Values from experiment

Q: What unit cell has been measured for Y2Fe14B (P42/mnm)?
A: a = 8.758 Å, c = 12.005 Å, 13.54 Å³ per atom.

Q: What unit cell has been measured for MoPbO4 (I41/a)?
A: a = 5.431 Å, c = 12.107 Å, 14.88 Å³ per atom.

Q: What unit cell has been measured for TiPt (Pmma, powder)?
A: b = 2.76 Å.

Q: What unit cell has been measured for MnSe (Fm-3m, powder)?
A: a = 5.463 Å.

Q: What unit cell has been measured for EuPo (Fm-3m)?
A: a = 6.72 Å.

Task: give the experimental result for ScNiSn (Pnma).
Answer: unit cell c = 7.488 Å

Q: What unit cell has been measured for PrSeF (P4/nmm, powder)?
A: c = 7.13 Å.

Task: give the experimental result for NbRuB (Pmma).
Answer: unit cell a = 10.87 Å, b = 3.173 Å, c = 6.35 Å

Task: give the experimental result for K2MnCl6 (Fm-3m).
Answer: unit cell a = 9.645 Å, 24.92 Å³ per atom

Task: give the experimental result for MnB2W2 (P4/mbm).
Answer: unit cell a = 5.786 Å, c = 3.16 Å, 10.58 Å³ per atom

Q: What unit cell has been measured for TbCo2Zn20 (Fd-3m, powder, cubic CeCr2Al20 type, 1.4 K)?
A: a = 14.029 Å.

Task: give the experimental result for Rb3B2P3H2O13 (P21/c, 293 K).
Answer: unit cell 13.73 Å³ per atom

Task: give the experimental result for Cu6Hg3As4S12 (R3).
Answer: unit cell a = 13.73 Å, c = 9.329 Å, 20.31 Å³ per atom

Task: give the experimental result for B2Pd5 (C2/c).
Answer: unit cell 12.26 Å³ per atom

Q: What unit cell has been measured for Na2FeH4C5(N2O)3 (Pnnm)?
A: b = 11.8 Å.

Task: give the experimental result for Ti0.19Hf0.81NiSn (F-43m).
Answer: unit cell a = 6.071 Å